SrP₂ and Sr₂V₂O₇ have energy gaps of 1.3 and 2.97 eV, respectively. The energy gap in Sr₂GaO₃CuS amounts to about 2.43 eV. Sr₃Sc₂Cu₂Se₂O₅ is a semiconductor whose energy gap is 2.9 eV. What is the energy gap of SrNi₂P₂? It has none, as it is a metal. With an energy gap of 1.8 eV, Sr2Ti0.6Mn0.4O4 is a semiconductor.